Platinum diarsenide (PtAs2) exhibits a bandgap of 0.5 eV. Mn3Pt is a metallic conductor, and has no bandgap. PrSF has a 2.6 eV bandgap. The accepted value for the bandgap of Pr4Se3O4 is 1.87 eV. PrRh2Si2 is a metal, with no bandgap. With a bandgap of 3.34 eV, Pr3WO6Cl3 is a wide-gap material. PrOs4Sb12 is metallic, so its bandgap is 0 eV. Consider Pr3IrO7, which has a bandgap of 0.5 eV. What is the bandgap of praseodymium? It has none, as it is a metal. Take the bandgap of praseodymium orthochromite to be around 3.2 eV.